Laboratory data

| compound | value [at.% B], lab-measured |
|---|---|
| C (P63/mmc, 2623 K): Maximum equilibrium solid solubility of substitutional boron in graphite, reached at 2350 °C (solubility measured from 1800 to 2500 °C) | 2.35 |